Ca2InSbO6
Gap: 4.5 eV

PbBi2Nb2O9
Gap: 2.88 eV

Na3C3N3O3
Gap: 5.06 eV

NiNb2O6
Gap: 2.2 eV

CrO3
Gap: 2.0 eV

Ba3Sc2Cu2Se2O5
Gap: 3.09 eV

SrGeO3 (Pm-3m)
Gap: 2.7 eV

AgIn(WO4)2
Gap: 3.12 eV

SrY2O4
Gap: 6.1 eV

NaVO3
Gap: 3.1 eV